| formula | unit cell, experimental |
|---|---|
| Co3Sb4(OF)6 (I-43m) | a = 8.18 Å |
| Na2KSb (Fm-3m) | a = 7.72 Å |
| TbMn0.9Ga0.1O3 (Pnma, doped, orthorhombic distorted perovskite, 300 K) | c = 5.3 Å |
| BaH2I2O7 (C2/c, 295 K) | b = 7.98 Å |
| BaIF (P4/nmm) | a = 4.65 Å, c = 7.96 Å, 28.7 Å³ per atom |
| CsClCu5V2O10 (P-3, trigonal averievite) | a = 12.72 Å, c = 8.38 Å |
| Mn3AuN (Pm-3m, 295 K) | a = 4.02 Å |
| Nd3Fe3Sb7 (P63/m, 293 K) | a = 13.18 Å, c = 4.18 Å |
| CoNi2 (Fm-3m) | a = 3.54 Å |
| LaOFeAs (P4/nmm, powder, tetragonal P4/nmm, 300 K) | c = 8.72 Å |
| NbAs (I41md, 295 K) | a = 3.45 Å, c = 11.67 Å |
| Sb3Ir (Im-3) | a = 9.25 Å, 24.8 Å³ per atom |
| RbHgC3S3N3 (P21/m) | 21.7 Å³ per atom |
| Ni0.45Cu0.55 (Fm-3m, film) | a = 3.56 Å |
| HoAgGe (P-62m) | a = 7.09 Å, c = 4.19 Å, 20.2 Å³ per atom |
| Ce16.3Ta0.3Co61.7Cu21.7 (P6/mmm, CaCu5-type hexagonal) | a = 4.95 Å, c = 4.03 Å |